Eu2SiO4 is a semiconductor with a band gap of approximately 2.5 eV. The band gap in Pb2WO5 (C2/m) amounts to about 3.9 eV. Another example is ErCrO3, with a band gap of 3.28 eV. TbTaO4 is known to have a band gap of about 4.0 eV. LaSbSe2O is a semiconductor whose band gap is about 1.0 eV. Take the band gap of BeO to be about 10.6 eV.